What is the band gap of holmium vanadate? It is about 3.79 eV.

The band gap of tetravanadium heptoxide is approximately 0.15 eV.

V0.3333TiS2 is a metal, with no band gap.

Al10V has a band gap of 0 eV. It is a metal.

For CuV2S4, the band gap is zero.

The band gap of VN0.80 is 0 eV, as it is metallic.

Ti0.997V0.003O2 is a wide-gap material whose band gap is 3.16 eV.

Consider vanadia, which has a band gap of around 2.24 eV.

ScV0.6P0.4O4 is a wide-gap material with a band gap of 3.2 eV.

The conduction band of PbTa2V2O11 lies 2.24 eV above its valence band.